BaSi2 is characterized by an energy gap of 1.3 eV. CePd2Si2 has no energy gap: it is a metal. CrSiTe3's energy gap is 0.4 eV. Eg(SiSn2S4) = 2.0 eV. TaGe0.5Si1.5 is metallic, so its energy gap is 0 eV. The energy gap in Lu2Si2O7 amounts to 7.15 eV.